How wide is the bandgap in Bi₃O₄Cl? It's 2.8 eV. For VOCl, $E_g$ = 2.0 eV. The conduction band of Bi₂YO₄Cl lies 2.5 eV above its valence band. The accepted value for the bandgap of CsCdCl₃ is 4.75 eV. Cs2SnCl2.35Br3.65 is known to have a bandgap of 3.4 eV. Cs₂In₂Cl₆ is a semiconductor whose bandgap is 3.0 eV.